Sr2ScRuO6 (C2/m, powder) by measurement -> unit cell b = 5.63 Å
YHg3 (P63/mmc) by measurement -> unit cell a = 6.54 Å, c = 4.87 Å, 22.6 Å³ per atom
Nd3GaFeSe7 (P63, 293 K) by measurement -> unit cell a = 10.25 Å, c = 6.41 Å, 24.3 Å³ per atom
ZrSiO4 (I41/amd) by measurement -> unit cell a = 6.62 Å, c = 5.99 Å, 10.9 Å³ per atom
EuLaCuSe3 (Pnma, powder) by measurement -> unit cell a = 8.47 Å, b = 4.21 Å, c = 16.66 Å
MoP2PbO8 (C2/c) by measurement -> unit cell 13.4 Å³ per atom
K2HfF6 (C2/c) by measurement -> unit cell a = 6.59 Å, b = 11.48 Å, c = 6.91 Å
Mg2H18C10N4O15 (C2/c, 293 K) by measurement -> unit cell 9.5 Å³ per atom
Cr2O3 (R-3c) by measurement -> unit cell a = 4.96 Å, c = 13.6 Å, 9.7 Å³ per atom
Ca2BN2Cl (Pnma) by measurement -> unit cell a = 11.66 Å, b = 3.89 Å, c = 8.96 Å
TiNbN2 (Fm-3m) by measurement -> unit cell a = 4.33 Å
Ba3Yb2O5Cl2 (I4/mmm, 200 K) by measurement -> unit cell a = 4.34 Å, c = 24.57 Å